| composition | value [fraction of Ba sites], experimental |
|---|---|
| BaTiO3 (Amm2): Ca fraction x in Ba1-xCaxTiO3 at which the tetragonal-to-orthorhombic transition temperature falls to 0 K, from a fit to measured transition temperatures; with more Ca the orthorhombic (Amm2) phase no longer forms and the crystal stays tetragonal | 0.233 |